| Material | $E_g$ (eV) |
|---|---|
| Lu0.5Dy0.5VO4 | 3.64 |
| GaV | 0 |
| V3Pb | 0 |
| potassium vanadium antimonide (KV3Sb5) | 0 |